Measured properties

formula	electron–phonon coupling constant (lab-measured)
Zr5Al4 (P63/mcm, ceramic, hexagonal Ti5Ga4-type, McMillan)	0.48
SrGa0.2Al0.8Ge (P6/mmm, McMillan)	0.62
Ta2V3.1Si0.9 (P63/mmc, McMillan)	0.66
Nb (Im-3m, bcc, tunnelling)	1.04
YB2Ru3 (P6/mmm, polycrystal, McMillan)	0.43
La3In (Pm-3m, McMillan)	1.13
InTe (Fm-3m, cubic rocksalt, McMillan)	0.63
Mo0.6Re0.4 (Im-3m, McMillan)	0.862